In the laboratory, Sr6Mg23 (Fm-3m) shows a unit cell of a = 14.914 Å, 28.60 Å³ per atom. In the laboratory, YBaCo4O7 (P63mc, powder, hexagonal, kagome and triangular CoO4 layers) shows a unit cell of a = 6.298 Å, c = 10.247 Å. According to lab measurements, SbPO5 (C2/c) has a unit cell of a = 6.791 Å, b = 8.033 Å, c = 7.046 Å. According to lab measurements, Ge (Fd-3m, 298 K) has a unit cell of a = 5.658 Å, 22.64 Å³ per atom. In the laboratory, CuH20S2N2O14 (P21/c, 10 K) shows a unit cell of 8.68 Å³ per atom. According to lab measurements, NpSe (Fm-3m, 300 K) has a unit cell of a = 5.804 Å. In the laboratory, H2O (I41/amd) shows a unit cell of a = 4.678 Å, c = 6.803 Å, 6.20 Å³ per atom. According to lab measurements, AlAgO2 (P63/mmc) has a unit cell of a = 2.896 Å, c = 12.219 Å, 11.09 Å³ per atom. According to lab measurements, Er26Ru8In9 (P4/mbm, polycrystal) has a unit cell of a = 11.709 Å. In the laboratory, C4H3S (P21/c, 173 K) shows a unit cell of 11.96 Å³ per atom. In the laboratory, TbBi2BrO4 (P4/mmm) shows a unit cell of a = 3.883 Å, c = 9.163 Å, 17.27 Å³ per atom. In the laboratory, LaNiBN (P4/nmm) shows a unit cell of a = 3.72 Å, c = 7.59 Å. In the laboratory, CsScSe2O6 (Pnma, 298 K) shows a unit cell of a = 17.48 Å, b = 5.604 Å, c = 6.992 Å, 17.12 Å³ per atom. In the laboratory, EuPO4 (P21/c) shows a unit cell of 11.57 Å³ per atom. According to lab measurements, AgH4C2S2N3 (P21/c) has a unit cell of a = 4.014 Å. According to lab measurements, Cd2H6C6IN9 (Pnma, 90 K) has a unit cell of a = 7.857 Å, b = 10.391 Å, c = 18.578 Å, 15.80 Å³ per atom. In the laboratory, Ni1.002Ge0.974Al0.024 (Pnma) shows a unit cell of a = 5.39 Å, b = 3.437 Å, c = 5.817 Å. In the laboratory, SnS (Pnma) shows a unit cell of a = 11.32 Å, b = 4.05 Å, c = 4.242 Å, 24.31 Å³ per atom. In the laboratory, Ti3SbC2 (P63/mmc, powder) shows a unit cell of c = 18.443 Å. In the laboratory, Yb3F4S2 (I4/mmm) shows a unit cell of a = 3.846 Å, c = 18.842 Å. According to lab measurements, LaAlSi (I41/amd, polycrystal) has a unit cell of a = 4.284 Å, c = 14.56 Å. In the laboratory, Ta2C0.985 (P-3m1) shows a unit cell of a = 3.102 Å, c = 4.94 Å. According to lab measurements, (NH4)2ReF6 (P-3m1, trigonal) has a unit cell of a = 6.015 Å, c = 4.68 Å. In the laboratory, LaCu0.25Ni0.75O2.91 (R-3c, 295 K) shows a unit cell of a = 5.469 Å, c = 13.188 Å. In the laboratory, LaBPd3 (Pm-3m) shows a unit cell of a = 4.229 Å, 15.13 Å³ per atom. In the laboratory, YNi2 (Fd-3m) shows a unit cell of a = 7.17 Å, 15.36 Å³ per atom. According to lab measurements, V0.84Fe0.19Al0.03O2 (Pnma, doped, ramsdellite-type orthorhombic, Pbnm setting, 298 K) has a unit cell of a = 9.395 Å, b = 2.916 Å, c = 4.896 Å. In the laboratory, C3H5O2NCl (P-1, 296 K) shows a unit cell of 9.84 Å³ per atom. According to lab measurements, TaH18C3N9O8 (Pc, 293 K) has a unit cell of 9.81 Å³ per atom. According to lab measurements, Be (P63/mmc) has a unit cell of a = 2.285 Å, c = 3.584 Å, 8.11 Å³ per atom. According to lab measurements, Te4O9 (R-3) has a unit cell of a = 9.32 Å, c = 14.486 Å, 13.97 Å³ per atom. In the laboratory, CaNiGeH (P4/nmm) shows a unit cell of a = 3.999 Å, c = 7.76 Å, 15.52 Å³ per atom.